The accepted value for the band gap of ZnRh2O4 is 2.2 eV.

For Cu2ZnSn0.1Ge0.9S4, the band gap is approximately 2.2 eV.

Zn2In2S5 and ZnTiO3 have band gaps of 2.62 and 3.1 eV, respectively.